Reported measurements

Task: give the experimental result for Li3Ga2 (R-3m).
Answer: unit cell a = 4.367 Å, c = 13.896 Å

Q: What unit cell has been measured for ZnH12C6Br2N4 (P2/c, 100 K)?
A: 12.48 Å³ per atom.

Task: give the experimental result for GdCo2.5Ni2.5 (P6/mmm).
Answer: unit cell a = 4.94 Å, c = 3.979 Å

Q: What unit cell has been measured for Ga2PbO4 (P1)?
A: 15.07 Å³ per atom.

Q: What unit cell has been measured for Ag2SnSbSe4 (Fm-3m, 295 K)?
A: a = 5.751 Å.

Q: What unit cell has been measured for Nb2Tl3CuSe12 (P21/c, 175 K)?
A: 26.09 Å³ per atom.

Task: give the experimental result for Sr2Ru0.91Ir0.09O4 (I4/mmm, 100 K).
Answer: unit cell a = 3.867 Å, c = 12.733 Å

Task: give the experimental result for TiSi2 (P6222, film).
Answer: unit cell a = 4.71 Å, c = 6.53 Å

Q: What unit cell has been measured for LaYbS3 (Cmcm)?
A: a = 3.924 Å, b = 12.632 Å, c = 9.514 Å.

Q: What unit cell has been measured for BP (F-43m, ceramic, cubic zinc blende)?
A: a = 4.535 Å.

Q: What unit cell has been measured for ZnSnO3 (R-3, powder)?
A: a = 5.284 Å, c = 14.091 Å.

Q: What unit cell has been measured for La4CdPd (F-43m, powder)?
A: a = 14.459 Å.